UPtGa5 has no band gap: it is a metal.

Manganese gallium selenide is known to have a band gap of around 2.5 eV.

GaS0.37Se0.63 is a semiconductor. Its band gap is 2.24 eV.

With a band gap of 6.6 eV, YGG is an insulator.

How wide is the band gap in gallium telluride? It's approximately 1.66 eV.

For copper gallium ditelluride, the band gap is 1.23 eV.